Experimental results

BiNbO4 (Pnna, powder) was studied experimentally, and its highest zone-centre phonon equals 894 cm⁻¹. Co3O4 (Fd-3m, roughly, at room temperature, by Raman scattering, on a polycrystal) was studied experimentally, and its highest zone-centre phonon equals 690 cm⁻¹. As measured, AgFeO2 (R-3m, 3R delafossite, 300 K) is found to have a highest zone-centre phonon of 645 cm⁻¹. GaSb (F-43m, 300 K) was studied experimentally, and its highest zone-centre phonon equals 227 cm⁻¹. Li2Ni(WO4)2 (P-1, powder) was studied experimentally, and its highest zone-centre phonon equals 915 cm⁻¹. As measured, SiC (F-43m, 3C (zinc blende), 292 K) is found to have a highest zone-centre phonon of 797.5 cm⁻¹. Mg2FeH6 (Fm-3m) was studied experimentally, and its highest zone-centre phonon equals 1873 cm⁻¹. As measured, EuVO4 (I41/amd) is found to have a highest zone-centre phonon of 871 cm⁻¹.